[experimental] Ti3Si0.5Ge0.5C2 (P63/mmc, 298 to 1273 K): linear thermal expansion coefficient = 9.5 10⁻⁶/K
[experimental] PbSO4 (Pnma, 300 K): linear thermal expansion coefficient = 15.3 10⁻⁶/K
[experimental] CsAlSiO4 (Pna21, powder, along c, 273 K): linear thermal expansion coefficient = 0.36 10⁻⁶/K
[experimental] Nd2CuO4 (I4/mmm, polycrystal, 298 to 1173 K): linear thermal expansion coefficient = 12.6 10⁻⁶/K
[experimental] Mo0.207V0.793 (Im-3m, 293 to 1073 K): linear thermal expansion coefficient = 9.35 10⁻⁶/K
[experimental] CrSi2 (P6422, powder, in the basal plane, 295 to 800 K): linear thermal expansion coefficient = 14.58 10⁻⁶/K
[experimental] As8S8.1 (C2/c, 303 K): linear thermal expansion coefficient = 39.7 10⁻⁶/K
[experimental] NaFeO2 (R-3m, along c, at 300 K, by synchrotron x-ray diffraction, on a powder): linear thermal expansion coefficient = 16.3 10⁻⁶/K
[experimental] Mo (Im-3m, 293 to 1073 K): linear thermal expansion coefficient = 5.72 10⁻⁶/K
[experimental] Al2.01SiO4.43F1.57H0.43 (Pnma, 298 to 1173 K): linear thermal expansion coefficient = 6.67 10⁻⁶/K
[experimental] BeAl2O4 (Pnma, along a, 298 to 963 K): linear thermal expansion coefficient = 8.5 10⁻⁶/K
[experimental] MgF2 (P42/mnm, in the basal plane, 293 K): linear thermal expansion coefficient = 9.5 10⁻⁶/K
[experimental] ZnO (Fm-3m, nanostructure, 298 K): linear thermal expansion coefficient = 15.9 10⁻⁶/K
[experimental] Ga0.9Fe1.1O3 (Pna21, powder, orthorhombic Pc21n, along c, 300 to 700 K): linear thermal expansion coefficient = 7.5 10⁻⁶/K
[experimental] Ir3Si2 (P63/mmc, powder, 298 to 1373 K): linear thermal expansion coefficient = 8.33 10⁻⁶/K
[experimental] Nd2CuO4 (I4/mmm, powder, in the basal plane, 298 to 1123 K): linear thermal expansion coefficient = 12.5 10⁻⁶/K
[experimental] Am (P63/mmc, along c, 295 K): linear thermal expansion coefficient = 6.2 10⁻⁶/K
[experimental] ZrSiO4 (I41/amd, along c, 304 to 1158 K): linear thermal expansion coefficient = 6 10⁻⁶/K
[experimental] Zr4CoNi (I4/mcm, in the basal plane, 303 to 573 K): linear thermal expansion coefficient = 15.1 10⁻⁶/K
[experimental] PbF2 (Fm-3m, 295 K): linear thermal expansion coefficient = 25.4 10⁻⁶/K
[experimental] Co0.4Ni0.6Zr2 (I4/mcm, along c, 303 to 573 K): linear thermal expansion coefficient = 2 10⁻⁶/K
[experimental] Hf2SC (P63/mmc, polycrystal, along c, 295 to 873 K): linear thermal expansion coefficient = 7.49 10⁻⁶/K
[experimental] Ba2LaNbO6 (C2/m, polycrystal, 97% dense, 295 K): linear thermal expansion coefficient = 7.71 10⁻⁶/K
[experimental] LiIO3 (P63, in the basal plane, 298 K): linear thermal expansion coefficient = 28 10⁻⁶/K
[experimental] Mn (P4132, 293 K): linear thermal expansion coefficient = 25.4 10⁻⁶/K
[experimental] Ca4.88Fe0.01Na0.08Ce0.01P3.01O12F0.09Cl0.91 (P63/m, in the basal plane, 295 to 1173 K): linear thermal expansion coefficient = 11.1 10⁻⁶/K
[experimental] PtSn4 (Aea2, along c, 298 K): linear thermal expansion coefficient = 24.14 10⁻⁶/K
[experimental] MgSO4 (Cmcm, powder, along c, 300 K): linear thermal expansion coefficient = 24.3 10⁻⁶/K
[experimental] Pt0.679Rh0.321 (Fm-3m, 293 K): linear thermal expansion coefficient = 8.773 10⁻⁶/K
[experimental] YB6 (Pm-3m, 250 K): linear thermal expansion coefficient = 6.1 10⁻⁶/K
[experimental] FeSiO3 (Pbca, powder, 293 to 901 K): linear thermal expansion coefficient = 9.17 10⁻⁶/K
[experimental] GaSb (F-43m, 300 K): linear thermal expansion coefficient = 6.35 10⁻⁶/K